Cu3Pd (P4mm) by measurement -> unit cell a = 3.71 Å, c = 25.655 Å, 12.61 Å³ per atom
CuH5C4N2OF2 (P21/c, 293 K) by measurement -> unit cell 9.54 Å³ per atom
CoH2SO5 (C2/c) by measurement -> unit cell 9.86 Å³ per atom
Na0.9Sr0.1Na0.4Ta0.6O3 (Pm-3m, powder, cubic perovskite) by measurement -> unit cell a = 3.946 Å